Cd0.9Be0.1Te is a semiconductor. Its energy gap is around 1.72 eV.

BiTeI's energy gap is around 0.38 eV.

For LiGa0.55In0.45Te2, the energy gap is 1.84 eV.

The energy gap of Li2SnTeO6 is approximately 4.0 eV.